Laboratory data

Ca5(PO4)3OH (P63/m, powder, hexagonal apatite, 300 K) was studied experimentally, and its unit cell equals a = 9.417 Å, c = 6.884 Å.
As measured, Sr3ReO5Cl2 (Cmcm) is found to have a unit cell of a = 5.649 Å, b = 13.189 Å, c = 11.114 Å.